Experimental results

According to lab measurements, Pu0.9764Ga0.0236 (Fm-3m, 299.9 K) has a Young's modulus of 41.76 GPa.
According to lab measurements, Fe7Pd3 (Fm-3m, 295 K) has a Young's modulus of 72 GPa.